Some typical values of the band gap are 1.9 eV for BaMnSnS4, 0 eV for Co3In2S2, 0 eV for TmMo6S8 and 2.23 eV for LaS0.108Se0.892F.